AgSbTe2 (Fm-3m, 97% dense) | measured | mean speed of sound 1.804 km/s
Fe0.91Ni0.09 (Im-3m, 300 K) | measured | mean speed of sound 3.27 km/s